Cs4CuSb2Cl12 is a semiconductor whose gap is 1.0 eV. The accepted value for the gap of Cs3Bi0.8Sb1.2Br9 is 2.45 eV. CsGaS3's gap is 2.78 eV. The accepted value for the gap of Cs2WO1.3Cl4.7 is 1.35 eV.